YbGa5Co is a metallic conductor, and has no band gap. LiGaSiS4 has a 4.11 eV band gap. Ga4Fe3 is metallic, so its band gap is 0 eV. The accepted value for the band gap of Zn0.9Ge0.9Ga0.2N2 is 3.05 eV.